Take the forbidden gap of Zn(OH)F to be around 3.6 eV.

The valence and conduction bands of RbPbCO3F are separated by 4.1 eV.

PbClF is an insulator with a forbidden gap of 5.2 eV.

Another example is NiF2, with a forbidden gap of 9.0 eV.

Ag2ZrF2(SeO3)2's forbidden gap is 3.12 eV.

SmSF is a semiconductor with a forbidden gap of around 2.53 eV.